The gap is 2.89 eV for Na0.3K0.7Ag2PS4, 2.77 eV for BaHgSnS4, 1.41 eV for SnS0.4Se1.6, 3.9 eV for SrGeOS2, 1.95 eV for Ag0.5In0.5ZnS2 and 1.6 eV for Cu2HgGeS4.